Band gap
- osmium diphosphide: 1.2 eV
- Cd2P3Cl: 1.87 eV
- AgZnPS4: 2.76 eV
- Ni12P5: 0 eV
- KPAuSe3: 1.93 eV
- LaCo2P2: 0 eV
- lithium hexathiohypodiphosphate (Li4P2S6): 3.74 eV
- CrAg(PS3)2: 1.32 eV
- Cs4GeP4Se12: 2.0 eV
- dimanganese phosphide (Mn2P): 0 eV